Experimental results

Researchers measured CuMnP (Pnma, orthorhombic Pnma) and found that its unit cell is a = 6.319 Å, b = 3.724 Å, c = 7.088 Å.

When LuCoC2 (Amm2, powder, 295 K) is measured, the unit cell is a = 3.421 Å, b = 4.488 Å, c = 5.989 Å.

When KVF3 (Pm-3m) is measured, the unit cell is a = 4.1 Å.

When Eu3GaP3 (Cmce) is measured, the unit cell is a = 18.543 Å, b = 6.335 Å, c = 12.276 Å, 25.75 Å³ per atom.

When Ni (P63/mmc, nanostructure) is measured, the unit cell is a = 2.496 Å, c = 4.078 Å.

Researchers measured YAl3(BO3)4 (R32, powder, huntite-type trigonal, hexagonal setting, 300 K) and found that its unit cell is a = 9.285 Å, c = 7.23 Å.

When YbPd2P2 (I4/mmm, powder, ThCr2Si2-type tetragonal, 300 K) is measured, the unit cell is a = 4.1 Å, c = 9.72 Å.

When BaZrB2O6 (R3c) is measured, the unit cell is a = 5.167 Å, c = 33.913 Å, 13.07 Å³ per atom.

Researchers measured Re2H6PbCN2O10 (P21/c) and found that its unit cell is 12.26 Å³ per atom.

When B8P2H27IrC6S (P-1, 293 K) is measured, the unit cell is 9.82 Å³ per atom.

When DyFe4Cu3O12 (Im-3, 300 K) is measured, the unit cell is a = 7.314 Å, 9.78 Å³ per atom.

Researchers measured C7H8Cl3N4ORe (P-1, 293 K) and found that its unit cell is 12.35 Å³ per atom.

When BaV2Cu2O8 (I-42d) is measured, the unit cell is a = 12.744 Å, c = 8.148 Å, 12.72 Å³ per atom.

Researchers measured Cu11Sb3 (Amm2) and found that its unit cell is a = 4.324 Å, b = 19.08 Å, c = 4.724 Å, 13.92 Å³ per atom.

Researchers measured Bi4Te3 (R-3m) and found that its unit cell is a = 4.451 Å, c = 41.888 Å, 34.22 Å³ per atom.

Researchers measured SiO2 (P63/mmc) and found that its unit cell is a = 5.03 Å, c = 8.22 Å, 15.01 Å³ per atom.

When Cr1.5Fe0.5O3 (R-3c) is measured, the unit cell is a = 4.986 Å, c = 13.609 Å.

When ZrMo2 (Fd-3m) is measured, the unit cell is a = 7.58 Å, 18.15 Å³ per atom.

When NaV2O5 (Pmmn, alpha' high-temperature orthorhombic, 300 K) is measured, the unit cell is a = 11.316 Å, b = 3.611 Å, c = 4.797 Å.

When K3B6ClO10 (R3m, 293 K) is measured, the unit cell is a = 10.062 Å, c = 8.836 Å, 12.91 Å³ per atom.

When ZnSnO3 (R3c, powder) is measured, the unit cell is a = 5.262 Å, c = 14.003 Å.

When HoPt2 (Fd-3m) is measured, the unit cell is a = 7.591 Å, 18.23 Å³ per atom.

When CeGeRh (Pnma) is measured, the unit cell is a = 7.429 Å, b = 4.467 Å, c = 7.121 Å, 19.69 Å³ per atom.

When VZnSe2O7 (P21/c, 293 K) is measured, the unit cell is 14.12 Å³ per atom.